Band gap
- SnS0.1Se0.9: 0.86 eV
- La2Sn2O7: 4.5 eV
- CsSn0.66Ge0.34Br3: 1.9 eV
- SnTe: 0.18 eV
- Li2BaSnS4: 3.07 eV
- Cu2Sn3S7: 0.93 eV
- Sr0.98Ba0.02SnO3: 3.97 eV
- Li2HgSnSe4: 1.93 eV
- K3Rb3Zn4Sn3Se13: 2.6 eV
- La3SnGa5O14: 4.6 eV